Band gap
- SmPt₃Si: 0 eV
- pentatantalum trisilicide (Ta₅Si₃): 0 eV